Sr₂ZnGe₂OS₆ is known to have an energy gap of around 3.3 eV.

The accepted value for the energy gap of K2Mg0.5Zn2.5Se4 is 3.06 eV.

Consider Zn₂In₂O₅, which has an energy gap of 2.9 eV.

The energy gap in Mn0.47Zn0.53SiN2 amounts to 3.8 eV.

Zn0.83Cd0.17Se possesses an energy gap of 2.49 eV.

With an energy gap of about 2.65 eV, Zn0.12Mn0.88Ga2Se4 is a semiconductor.